{"formula": "Ca3Mn2O7 (Cmc21, powder, orthorhombic n=2 Ruddlesden-Popper, Bb21m)", "source": "lab-measured", "magnetic order": "antiferromagnetic"}
{"formula": "CrGa4 (Im-3m, by magnetic susceptibility)", "source": "lab-measured", "magnetic order": "none"}
{"formula": "DyGePt (Pnma, at low temperature)", "source": "lab-measured", "magnetic order": "antiferromagnetic"}
{"formula": "CrPO4 (Cmcm, in a spiral pattern)", "source": "lab-measured", "magnetic order": "antiferromagnetic"}
{"formula": "EuAl4 (Immm, orthorhombically distorted BaAl4 type, magnetic phase I, 5 K)", "source": "lab-measured", "magnetic order": "antiferromagnetic"}
{"formula": "Mn2P2O7 (C2/m, by antiferromagnetic resonance, on single crystals, at low temperature)", "source": "lab-measured", "magnetic order": "antiferromagnetic"}
{"formula": "CsMnF4 (P4/n, powder, tetragonal layered perovskite)", "source": "lab-measured", "magnetic order": "ferromagnetic"}
{"formula": "Yb2Ni12P7 (P-6, down to about 0.3 K, from the electrical resistivity, on a single crystal)", "source": "lab-measured", "magnetic order": "none"}
{"formula": "CrPS4 (C2/m, with ferromagnetic layers coupled antiferromagnetically, at 3 K, by neutron diffraction, on a powder and a single crystal)", "source": "lab-measured", "magnetic order": "antiferromagnetic"}
{"formula": "HoAuSn (P63mc, with k = (1/2, 0, 0), at 1.6 K, by neutron diffraction and magnetometry)", "source": "lab-measured", "magnetic order": "antiferromagnetic"}
{"formula": "NdCoAsO (P4/nmm, powder, tetragonal ZrCuSiAs type)", "source": "lab-measured", "magnetic order": "antiferromagnetic"}
{"formula": "MnPt5P (P4/mmm, powder, layered tetragonal, 9 K)", "source": "lab-measured", "magnetic order": "antiferromagnetic"}
{"formula": "CoCl2 (R-3m, with ferromagnetic layers stacked antiferromagnetically along c, at low temperature)", "source": "lab-measured", "magnetic order": "antiferromagnetic"}
{"formula": "Mn7O12Pr (C2/m, of the Mn moments, with an incommensurate spin canting, at 1.5 K, by neutron diffraction, on a polycrystal, for Mn)", "source": "lab-measured", "magnetic order": "ferrimagnetic"}
{"formula": "Fe2PO5 (I41/amd, with its two magnetic sublattices in intersecting chains)", "source": "lab-measured", "magnetic order": "antiferromagnetic"}
{"formula": "Ga3Co (P42/mnm, down to 3 K, by ⁶⁹Ga nuclear quadrupole resonance, on a powder)", "source": "lab-measured", "magnetic order": "none"}